Laboratory data

[lab-measured] ScGa2 (Imma): unit cell = a = 4.14 Å, b = 6.614 Å, c = 7.914 Å, 18.06 Å³ per atom
[lab-measured] Y2C3 (I-43d): unit cell = a = 8.234 Å
[lab-measured] LiNi0.25Cu0.25Mn1.5O4 (Fd-3m): unit cell = a = 8.164 Å
[lab-measured] WO3 (P-1): unit cell = 13.19 Å³ per atom
[lab-measured] C11H8ClNO (Pc, 290 K): unit cell = 10.59 Å³ per atom
[lab-measured] Fe3(PO4)2 (P21/c, powder, sarcopside, P1121/a setting, 300 K): unit cell = a = 10.448 Å, b = 6.03 Å, c = 4.786 Å
[lab-measured] Cd2SeO3F2 (Pnma, 153 K): unit cell = a = 7.803 Å, b = 10.566 Å, c = 5.729 Å, 14.76 Å³ per atom
[lab-measured] Sr2MnGaO5 (Imma, powder, 2 K): unit cell = a = 5.354 Å, b = 16.226 Å, c = 5.489 Å
[lab-measured] Pr2Ru2O7 (Fd-3m, powder, cubic pyrochlore, 1.5 K): unit cell = a = 10.36 Å
[lab-measured] HfAl1.51Cu0.49 (Fd-3m, 298 K): unit cell = a = 7.343 Å
[lab-measured] GdRh3C0.25B0.75 (Pm-3m, 300 K): unit cell = a = 4.168 Å
[lab-measured] TiFeBi0.9Sm0.1PbO6 (P4mm, 295 K): unit cell = a = 3.853 Å, c = 4.353 Å
[lab-measured] FeSi (P213, B20 cubic chiral, 300 K): unit cell = a = 4.486 Å
[lab-measured] SbSeI (Pnma, film): unit cell = a = 8.681 Å, b = 4.124 Å, c = 10.4 Å
[lab-measured] SrCdSe2O6 (P21/c, 273 K): unit cell = 16.25 Å³ per atom
[lab-measured] AsS (P21/c, 296 K): unit cell = 24.92 Å³ per atom